La2TeO6 is a wide-gap material whose forbidden gap is about 4.3 eV. The forbidden gap in Zn0.9Ga0.1N0.1O0.9 amounts to approximately 2.82 eV. For AgSbO3 (ilmenite), $E_g$ = 2.4 eV. Going from ThTeO to PbBi2Nb2O9, the forbidden gap rises from 1.45 eV to 2.88 eV. For Sr2NiWO6, the forbidden gap is 3.17 eV.